| compound | value [MHz], measured |
|---|---|
| InNi (P6/mmm, 295 K): Nuclear quadrupole interaction frequency e2Qq/h (magnitude, a measure of the local electric field gradient) at trace 111Cd probe atoms in NiIn at room temperature: the lower of the two frequencies seen, from two distinct probe sites that the abstract doesn't assign to crystallographic positions | 252 |
| InNi (P6/mmm, 295 K): Nuclear quadrupole interaction frequency e2Qq/h (magnitude, a measure of the local electric field gradient) at trace 111Cd probe atoms in NiIn at room temperature: the higher of the two frequencies seen, from two distinct probe sites that the abstract doesn't assign to crystallographic positions | 337 |